Ti2Rh is metallic, so its gap is 0 eV.

How wide is the gap in BiRhO3? It's about 1.3 eV.

Rhodium monophosphide is a metal, with no gap.

The gap of PrRh2Si2 is 0 eV, as it is metallic.

It takes approximately 0.8 eV to lift an electron across the gap of rhodium sesquisulfide (Rh2S3).

Consider NaRhO2, which has a gap of 1.8 eV.

HfRh3 is metallic, so its gap is 0 eV.

Rhodium diselenide (RhSe2) is a semiconductor whose gap is around 0.6 eV.

The gap in rhodium diphosphide amounts to around 1.0 eV.

Pb2Rh is a metal ($E_g$ = 0 eV).